According to lab measurements, C24H15F6O8PS8 (P-1, 270 K) has a unit cell of a = 7.248 Å, b = 10.268 Å, c = 10.859 Å. In the laboratory, C8H7NO4S (P-1, 150 K) shows a unit cell of 10.22 Å³ per atom. According to lab measurements, C6H4O2NBr (Pna21, 200 K) has a unit cell of a = 21.399 Å, b = 5.931 Å, c = 5.292 Å, 11.99 Å³ per atom. In the laboratory, Ag10Te4Br3 (Cmc21, 223 K) shows a unit cell of a = 15.4 Å, b = 15.654 Å, c = 13.699 Å, 24.28 Å³ per atom. According to lab measurements, FeSO4(H2O) (C2/c, monoclinic kieserite type (alpha), C2/c setting, 293 K) has a unit cell of a = 7.086 Å, b = 7.554 Å, c = 7.78 Å. In the laboratory, RuO2 (P42/mnm, powder) shows a unit cell of a = 4.497 Å, c = 3.105 Å. In the laboratory, Na2ZnSi3O8 (P21) shows a unit cell of 12.84 Å³ per atom. In the laboratory, Zn4B6O13 (I-43m, 120 K) shows a unit cell of a = 7.473 Å, 9.07 Å³ per atom. According to lab measurements, Ge0.2Sn0.8Bi2Te4 (R-3m, 300 K) has a unit cell of a = 4.389 Å, c = 41.462 Å. In the laboratory, EuPH5CO7 (P-1, 296 K) shows a unit cell of 10.88 Å³ per atom. In the laboratory, Pd2As (P-62m) shows a unit cell of a = 6.65 Å, c = 3.583 Å. According to lab measurements, H4PbC4O4 (P21/c, 291 K) has a unit cell of 10.92 Å³ per atom. In the laboratory, NaNb3O8 (Pmmn) shows a unit cell of a = 3.784 Å, b = 8.771 Å, c = 10.16 Å, 14.05 Å³ per atom. In the laboratory, Lu8CoIn3 (P63mc, powder) shows a unit cell of a = 10.117 Å, c = 6.798 Å. According to lab measurements, NbSe1.2S0.8 (P63/mmc) has a unit cell of a = 3.398 Å, c = 12.387 Å. According to lab measurements, LaTe (Fm-3m) has a unit cell of a = 6.435 Å.